{"formula": "TiNiSn (F-43m)", "source": "measured", "highest zone-centre phonon [cm⁻¹]": 255}